The conduction band of Cu2ZnSn0.1Ge0.9S4 lies about 2.2 eV above its valence band. Cu₂GeSe₃ has a 0.78 eV bandgap. Eg(Ge₃Bi₂Te₆) = 0.24 eV. GeO₂ (rutile) is a wide-gap material whose bandgap is 4.68 eV. Ga₂GeSnSe₆'s bandgap is 1.98 eV. RbGeCl₃ (Eg = 3.9 eV) is a wide-gap material.